Experimental results

GeTe (R3m, powder, 295 K): In-plane lattice constant of the doubled hexagonal cell (twice the standard a) at room temperature with 40% of Ge replaced by Sn, up from 8.332 Å in undoped GeTe by measurement -> value 8.58 A
SrTiO3 (Pm-3m, powder): Co-O first-shell bond length around Co3+ substituting for Ti in SrTiO3 with 3% Co (SrTi0.97Co0.03O3), at 300 K; an absolute distance, not a change by measurement -> value 1.906 A
LaOF (R-3m): Lattice constant c of LaOF in its tetragonal P4/nmm form (Zachariasen); the rhombohedral R-3m form has a = 4.0524 A and c = 20.2120 A on hexagonal axes by measurement -> value 5.836 A
YGa2 (P6/mmm, powder): Lattice constant a under a hydrostatic pressure of 0.4 GPa (4.19 A at zero pressure) by measurement -> value 4.182 A
CeO2 (Fm-3m): Ce-O nearest-neighbour bond length in CeO2 with 30% of the Ce replaced by La by measurement -> value 2.323 A
C22H14 (P-1, powder): Lattice constant b (longer axis in the herringbone layer) of pentacene at 9.07 GPa hydrostatic pressure, down from 7.813 A at ambient pressure by measurement -> value 6.748 A
Si2Mo (I4/mmm, powder): Hexagonal lattice constant c of MoSi2 when it takes the metastable C40 (P6222) structure instead of the tetragonal MoSi2 type (the value itself, not a difference) by measurement -> value 6.57 A
CaIrO3 (Cmcm, powder): Lattice constant c (Cmcm) under 9.72 GPa at room temperature, down from 7.3021 Å at zero pressure by measurement -> value 7.2111 A
RuO2 (P42/mnm, powder): Mean Mn-O bond length (six neighbours) around Mn on the Ru site of rutile RuO2 with 41% of the Ru replaced by Mn; Ru-O in undoped RuO2 is 1.971 A in the same work by measurement -> value 1.9 A
Cr (Im-3m, powder, 295 K): Cubic lattice constant of bcc Cr at room temperature under a quasi-hydrostatic pressure of 50.50 GPa (down from 2.886 A at zero pressure) by measurement -> value 2.719 A
BeO (P63mc): Lattice constant a under 2.2 GPa of hydrostatic pressure (down from 2.6983 Å at ambient pressure) by measurement -> value 2.6883 A
Bi2Pt (P31m): Cubic lattice constant of PtBi2 in the pyrite-type Pa-3 structure (four formula units per cell); the value itself, to set against a = 6.5731 A and c = 6.1619 A (three formula units) measured for the trigonal P31m phase at 293 K by measurement -> value 6.702 A
MnTe (P63/mmc, powder, 250 K): Lattice constant c of antiferromagnetic MnTe at 250 K under 0.5 GPa hydrostatic pressure: 6.666 A, down from 6.685 A at ambient pressure and 250 K by measurement -> value 6.666 A
CaIrO3 (Cmcm, powder): Lattice constant a (Cmcm) under 7.95 GPa at room temperature, down from 3.14341 Å at zero pressure by measurement -> value 3.1084 A
Ta (P42/mnm): lattice constant a of tetragonal beta-Ta (P-421m) at room temperature by measurement -> value 10.211 A
CoSi (P213): Nearest-neighbour Co-Ge bond length at Ge substituting for Si in CoSi0.98Ge0.02 (Co-Si is 2.33 A in undoped CoSi) by measurement -> value 2.38 A
NiO (R-3m, powder): Cubic rock-salt lattice constant of NiO with 10% of the Ni replaced by Fe, down from 4.1852 A undoped by measurement -> value 4.1706 A
K2SnCl6 (Fm-3m, powder, P21/n setting): Lattice constant a of monoclinic K2SnCl6 in the P21/n setting of P21/c (corresponds to cubic a divided by sqrt 2) by measurement -> value 7.02 A
ZnTe (F-43m, powder): Zn-Te nearest-neighbour distance in the cinnabar (P3121) phase formed from zinc-blende ZnTe, at 11.7 GPa: about 2.558 A for two nearly equal pairs, so Zn stays fourfold coordinated, with the third pair at about 3.37 A by measurement -> value 2.558 A
W (Pm-3n, film, 20 nm): Cubic lattice constant of W in the bcc (alpha) phase, 2 atoms per cell, in place of the A15 (Pm-3n, beta) phase, 8 atoms per cell, for which an equally thick film with 0.15 at.% N gave 5.03 A by measurement -> value 3.17 A
FeSi (Pm-3m, film, (111) face): Approximate critical thickness for phase stability of CsCl-type FeSi films grown on Si(111): thicker films transform to epsilon-FeSi on annealing, while thinner ones keep the CsCl symmetry below 500 degC as their stoichiometry changes by measurement -> value 20 A
K2PdCl4 (P4/mmm, 290 K): Pd-halogen bond length, averaged over the disordered Cl/Br site, with 76% of the Cl replaced by Br (2.313 A in pure K2PdCl4) by measurement -> value 2.422 A
SrTiO3 (Pm-3m, powder): Largest cubic lattice constant reached when Ta replaces Ti in SrTiO3 ceramics: a rises with Ta content up to this maximum, whatever the Sr deficiency (an absolute value, not a change; the abstract does not give the Ta content at the maximum) by measurement -> value 3.93 A
GaN (P63mc, film): Er-N bond length of Er on the Ga site in GaN with under 0.4% Er: lower end of the reported range 2.14 to 2.23 A by measurement -> value 2.14 A
Li2O (Fm-3m, powder, 295 K): Lattice constant c of anticotunnite (Pnma) Li2O near 50 GPa at room temperature, formed from antifluorite (Fm-3m) whose cubic a is 4.126 A at that pressure by measurement -> value 5.246 A
Sr3Ir2O7 (Ccce, film): Lattice constant along the long stacking axis (film normal) under biaxial, not uniaxial, compressive epitaxial strain of -0.67% in the IrO2 planes (negative is compressive); expanded from the bulk 20.879 A that the source quotes by measurement -> value 21 A
TaPbSe2 (P-6m2, 295 K): Lattice constant c of PbTaSe2, still in its ambient P-6m2 phase, under a pressure of 0.06 GPa at room temperature (the absolute value, not a change) by measurement -> value 9.38 A
Ba(FeAs)2 (I4/mmm, (001) face, 17 K): Surface relaxation: spacing between the outermost Fe layer and the As layer below it on the cleaved (001) surface ended by a 2×1 half layer of Ba, contracted from the bulk 1.34 A (error 0.04 A) by measurement -> value 1.2 A
TiSe2 (P-3m1): Zr-Se bond length around Zr substituting for Ti within the layers of TiSe2 (Ti1-xZrxSe2 alloys; one value given for the alloys, x not shown in the abstract read). It is longer than the Ti-Se bond of pure TiSe2 (2.53 A) and shorter than the Zr-Se bond of pure ZrSe2 (2.68 A) by measurement -> value 2.63 A
B13C2 (R-3m, 293 K): Hexagonal lattice constant c under hydrostatic compression of 10.0 GPa, down from 12.0661 Å at ambient pressure by measurement -> value 11.898 A
NaCl (Fm-3m, 295 K): Cubic lattice constant of rock-salt (B1) NaCl compressed to its B1-to-B2 transition pressure, about 300 kbar, at room temperature (±0.004 A) by measurement -> value 4.872 A
Bi2TeSe2 (R-3m, powder): Lattice constant c (hexagonal axes) of rhombohedral Bi2Se2Te compressed to 9.1 GPa by measurement -> value 27.548 A